| Material | E_g (eV) |
|---|---|
| Al2Ag2Bi2S3Cl8 | 2.2 |
| Al5C3N | 2.2 |
| Ta2AlC | 0 |
| NiAl3 | 0 |